Values from experiment

- Mo5Si3 (I4/mcm, at 298 K, by combustion calorimetry): formation enthalpy (experimental) -314 kJ/mol